Consider lithium indium oxide, which has a band gap of approximately 4.0 eV.

Li₂BaSiSe₄ has a 2.47 eV band gap.